Reported measurements

| compound | refractive index, measured |
|---|---|
| Na2MgAlF7 (Imma, at 589 nm, middle principal value) | 1.348 |
| Ca0.35Sr0.33Ba0.32F2 (Fm-3m, at 633 nm) | 1.4527 |
| MgSiO3 (Pbca, at 589 nm, least principal value) | 1.65 |
| Cu2SO5 (C2/m, at 589 nm, middle principal value) | 1.82 |
| Ba2Si3O8 (P21/c, powder, at 656 nm, least principal value) | 1.617 |
| NaClO3 (P213, powder, at 589 nm) | 1.515 |
| Mg7Si3O12F2 (Pnma, powder, at 589 nm, middle principal value) | 1.606 |
| K2SO4 (Pnma, powder, at 589 nm, least principal value) | 1.493 |
| Tl2ZnS2O14H12 (P21/c, powder, at 589 nm, least principal value) | 1.592 |
| PbSO4 (Pnma, at 589 nm, greatest principal value) | 1.894 |
| Mg2SiO4 (Pnma, at 589 nm, least principal value) | 1.635 |
| Na3TiF6 (P21/c, powder, at 589 nm, least principal value) | 1.382 |